Measured properties

- SnH22Cl6O10 (P21/c): unit cell (experimental) 11.61 Å³ per atom